{"formula": "Fe2TeO6 (P42/mnm, roughly, from magnetisation and heat capacity, on a polycrystal)", "source": "measured", "Néel temperature [K]": 210}
{"formula": "GdNiSi2 (Cmcm, of the Gd moments, by magnetic measurements, on a polycrystal, for Gd)", "source": "measured", "Néel temperature [K]": 18}
{"formula": "SmFeO3 (Pnma, roughly, of the Fe moments, from the magnetic susceptibility, on a single crystal, for Fe)", "source": "measured", "Néel temperature [K]": 675}
{"formula": "Ba2NiMoO6 (Fm-3m, of the Ni moments, by neutron diffraction, on a powder, for Ni)", "source": "measured", "Néel temperature [K]": 64.3}
{"formula": "UCo2Ge2 (I4/mmm, of the U moments, for U)", "source": "measured", "Néel temperature [K]": 175}
{"formula": "CeGe4Mn2O12 (P4/nbm, of the Mn moments, for Mn)", "source": "measured", "Néel temperature [K]": 7.6}
{"formula": "B4NdRh4 (P42/nmc, roughly, of the Nd moments, by neutron diffraction, for Nd)", "source": "measured", "Néel temperature [K]": 1.5}
{"formula": "SmIr2Si2 (P4/nmm, from the specific heat, on a polycrystal)", "source": "measured", "Néel temperature [K]": 22}